The band gap of ThSeO (1.65 eV) is narrower than that of Nd₃WO₆Cl₃ (3.66 eV). Consider Eu₂SiO₄, which has a band gap of around 2.5 eV. The conduction band of Cs2WO1.3Cl4.7 lies 1.35 eV above its valence band.